Pd16S7 is a metal (E_g = 0 eV).

LaBS3 has a 3.18 eV band gap.

With a band gap of 2.4 eV, Y6Si2.5S14 is a semiconductor.

The band gap of TlV6S8 is 0 eV, as it is metallic.